The band gap in Y2O2S amounts to 4.7 eV. Ir2Y has no band gap: it is a metal. YRuO3 is a narrow-gap material whose band gap is about 0.07 eV. YS has a band gap of 0 eV. It is a metal. What is the band gap of YNbO4? It is around 4.4 eV. For Y2Co17, the band gap is zero.